It takes 5.6 eV to lift an electron across the band gap of Y2O3. The band gap of YRu4P12 is 0 eV, as it is metallic. What is the band gap of Y2Fe14B? It has none, as it is a metal. YP possesses a band gap of 1.0 eV. The conduction band of Y4S3(Si2O7) lies 3.6 eV above its valence band. LaY is a metallic conductor, and has no band gap. Y3Al5O12 ($E_g$ = 6.5 eV) is an insulator. The band gap in Y2NiMnO6 amounts to about 1.68 eV. CuY is a metallic conductor, and has no band gap. The accepted value for the band gap of Y3GaS6 is 2.88 eV.